Laboratory data

InNi3N (Pm-3m): Miscibility limit of Zn on the In site: lowest In fraction x at which Zn1-xInxNNi3 forms a uniform antiperovskite solid solution (Zn replacing 70% of the In); samples with x of 0.2 or less separate into ZnNNi3 and Zn0.7In0.3NNi3 | lab-measured | value 0.3 In fraction x of the In/Zn site